PbSnS3 is a semiconductor with an energy gap of 1.05 eV. SnS1.25Se0.75 exhibits an energy gap of around 1.71 eV. The valence and conduction bands of Sn3PO5F are separated by 3.62 eV. SnSe0.7Te0.3 has a 0.64 eV energy gap. Cs2SnCl2.57Br3.43 has a 3.51 eV energy gap. E_g(Ge0.825Sn0.175) = 0.38 eV.